Hg3Se2Br2 has a band gap of 2.22 eV. Cd0.2595Hg0.7405Te is a narrow-gap material with a band gap of approximately 0.16 eV. Cu2HgGeS4 exhibits a band gap of 1.6 eV. The band gap in Rb2Hg3Sn2S8 amounts to 2.4 eV. Another example is HgIBr, with a band gap of 2.7 eV. Take the band gap of CsHgBr3 to be about 3.0 eV. CsHgNCl2O3 has a wider band gap (3.1 eV) than BaHgSnS4 (2.77 eV). KHgAs is characterized by a band gap of about 0.14 eV. The band gap of HgSO4 is 4.13 eV.